Laboratory data

[experimental] LiBr (Fm-3m, for the motion of a vacancy, above room temperature, from lithium's nuclear spin-lattice relaxation, on pure and doped single crystals, for Li): migration barrier = 0.35 eV
[experimental] MgCr2O4 (Fd-3m, at a high temperature, for Mg): migration barrier = 0.62 eV